| Compound | Band-gap energy (eV) |
|---|---|
| bismuth sulfoiodide | 1.63 |
| lead bismuth niobate (PbBi₂Nb₂O₉) | 2.88 |
| silver bismuth telluride | 0.3 |
| Bi₄Rh | 0 |
| Bi₅O₇I | 2.59 |
| Bi₃Ni | 0 |
| bismuth orthotantalate | 2.7 |
| RbBiGeS₄ | 2.23 |
| Bi₂Ga₄O₉ | 2.75 |
| CuBi(WO₄)₂ | 1.8 |